Zirconium dialuminide has a band gap of 0 eV. It is a metal. Lithium strontium aluminum fluoride has a band gap of approximately 10.4 eV. SrAlSiH has a band gap of around 0.63 eV. Consider Al0.66In1.34Se3, which has a band gap of 2.2 eV. Yb2AlSi2 is a metallic conductor, and has no band gap. CuAlBr2Cl2 is characterized by a band gap of 4.39 eV.